Ba is a metallic conductor, and has no bandgap.

For BaZr0.9999Bi0.0001O3, the bandgap is approximately 4.9 eV.

The valence and conduction bands of BaTeH₂(OF₂)₂ are separated by approximately 5.9 eV.

Ba₃Y₄O₉ has a bandgap of about 5.59 eV.

Ba₂InSbSe₅ has a bandgap of approximately 1.92 eV.

The bandgap in BaSiN₂ amounts to about 4.1 eV.

The bandgap in Ba₂CoO₂Ag₂Se₂ amounts to 1.49 eV.

BaSi₂O₂N₂ is known to have a bandgap of 6.6 eV.

BaBrI is an insulator whose bandgap is approximately 5.58 eV.

BaSi₂ is known to have a bandgap of 1.3 eV.